HgBi2S4 possesses a gap of about 1.41 eV. CsHgBr3 is a semiconductor. Its gap is about 3.0 eV. Hg3Zr has a gap of 0 eV. It is a metal. CsHgYSe3's gap is around 2.54 eV. What is the gap of HgEuGeSe4? It is 1.97 eV. HgGaInS4 has a 2.41 eV gap. CaHg is a metal (Eg = 0 eV). What is the gap of Hg3In2Te6? It is 0.72 eV. HgMg3 has no gap: it is a metal. Hg0.85Mn0.15Se is a narrow-gap material whose gap is around 0.41 eV.